| composition | value [degC per 1% Nb], experimental |
|---|---|
| BaTiO3 (Pm-3m): Fall of the ferroelectric Curie temperature (tetragonal to cubic transition, on heating) of BaTi1-xNbxO3 for each 1% of Ti replaced by Nb; a positive value means the transition moves lower. Linear fit over x = 0 to 0.01, starting from 122 degC at x = 0 | 31 |